With a bandgap of approximately 0.92 eV, Cu₄SnS₄ is a semiconductor. Consider Li₂CdSnS₄, which has a bandgap of 3.26 eV. V₃Sn is metallic, so its bandgap is 0 eV. For K₂ZnSn₂Se₆, the bandgap is 1.71 eV. The bandgap of tin selenide (SnSe) is 0.9 eV. Tl₂SnS₃ is a semiconductor whose bandgap is 1.44 eV. BaSn(PO₄)₂ is a wide-gap material whose bandgap is 3.65 eV. Tl0.9In0.9Sn0.1Se2 has a 1.66 eV bandgap. What is the bandgap of CeIrSn? It has none, as it is a metal. For Sn₄Se₃S, the bandgap is 0.94 eV.